composition & method & band gap [eV] \\
\hline
Al2O3 (R-3c, at an unstated temperature, by vacuum ultraviolet spectroscopy) & experiment & 9.6 \\
MoSe2 (P63/mmc, monolayer, scanning tunnelling spectroscopy) & experiment & 2.1 \\
Bi2TeSe2 (R-3m, ARPES at 10-80 K) & experiment & 0.2 \\
ZrSiO4 (I41/amd, estimate from synchrotron-excited luminescence spectra) & experiment & 7.1 \\
EuNbO4 (C2/c, powder, monoclinic fergusonite, UV-vis diffuse reflectance) & experiment & 4.7 \\
ZnS0.914Te0.086 (F-43m, film, band-edge peak of the photoluminescence excitation spectrum) & experiment & 3.3 \\
AgAlTe2 (I-42d) & experiment & 2.3 \\
NiAl2O4 (Fd-3m, powder, cubic spinel (inverse), UV-vis diffuse reflectance) & experiment & 3.5 \\
Cs2AgBr2I (Pnma, powder, UV-vis absorption) & experiment & 3.5 \\
LaBr3 (P63/m, film, optical absorption, 295 K) & experiment & 5.8 \\
HfS0.4Se1.6 (P-3m1, CdI2-type layered hexagonal, optical absorption, 300 K) & experiment & 1.3 \\
LiAsSe2 (Cc, powder) & experiment & 1.1 \\
KSmGeSe4 (P21) & experiment & 2.2 \\
Ni0.98Li0.02O (Fm-3m, doped, rock salt, UV-visible transmittance) & experiment & 3.2 \\
Al0.2In0.8P (P63mc, nanostructure, broad cathodoluminescence peak assigned to the shell, 300 K) & experiment & 1.8 \\
CuInTe2 (I-42d) & experiment & 1.0 \\